{"formula": "YMn2Ge2 (I4/mmm, powder, 293 K)", "source": "experimental", "unit cell": "c = 10.85 Å"}
{"formula": "K2TeBr5.4I0.6 (P21/c)", "source": "experimental", "unit cell": "a = 7.55 Å, b = 7.62 Å, c = 13.11 Å"}
{"formula": "TiPd2Sn (I4/mmm, polycrystal)", "source": "experimental", "unit cell": "a = 4.59 Å, c = 6.05 Å"}
{"formula": "SrPrFeRuO6 (Pnma, 300 K)", "source": "experimental", "unit cell": "b = 7.84 Å"}
{"formula": "TiZn3 (Pm-3m)", "source": "experimental", "unit cell": "a = 3.93 Å, 15.2 Å³ per atom"}
{"formula": "Ba2NaOsO6 (Fm-3m, powder, 90 K)", "source": "experimental", "unit cell": "a = 8.26 Å"}
{"formula": "Lu3Ge13Rh4 (Pm-3n)", "source": "experimental", "unit cell": "a = 8.88 Å, 17.5 Å³ per atom"}
{"formula": "C7H6ClNO2 (P-1, 293 K)", "source": "experimental", "unit cell": "11.0 Å³ per atom"}
{"formula": "C2H (P21/c)", "source": "experimental", "unit cell": "9.8 Å³ per atom"}
{"formula": "Ge (P63/mmc, 4-layer polytype, powder)", "source": "experimental", "unit cell": "a = 3.99 Å, c = 13.11 Å"}
{"formula": "CePu4Co3 (I4/mcm)", "source": "experimental", "unit cell": "a = 10.73 Å, c = 5.38 Å, 19.4 Å³ per atom"}
{"formula": "Si (Fd-3m, 298 K)", "source": "experimental", "unit cell": "a = 5.43 Å, 20.0 Å³ per atom"}
{"formula": "RbWOI4 (P21/c)", "source": "experimental", "unit cell": "a = 9.26 Å, b = 14.76 Å, c = 7.77 Å"}
{"formula": "C7H10NO5P (P-1, 100 K)", "source": "experimental", "unit cell": "a = 4.88 Å, b = 9.46 Å, c = 10.08 Å"}
{"formula": "ZnSnN2 (P63mc)", "source": "experimental", "unit cell": "a = 3.39 Å, c = 5.53 Å"}
{"formula": "CuH10C6O10 (P21/c, 120 K)", "source": "experimental", "unit cell": "9.1 Å³ per atom"}